Researchers measured Gd2Ti2O7 (Fd-3m) and found that its unit cell is a = 10.2 Å.